Table 5. Band gap of some solids
Material	E_g (eV)
VTa₃S₆	0
TaNi₂Al	0
Ti0.2Ta0.8S2	0
TaP	0
TaO₂F	4.1
CaTa₄O₁₁	4.4
PRhTa	0
Ta₇Fe₃B₈	0
Ta₃Rh	0
PbTa₂V₂O₁₁	2.24